LaS0.513Se0.487F's bandgap is 2.35 eV.

The bandgap of LaFe4P12 is 0 eV, as it is metallic.

The valence and conduction bands of lanthanum oxide bromide are separated by 5.35 eV.

$E_g$(lanthana) = 6.0 eV.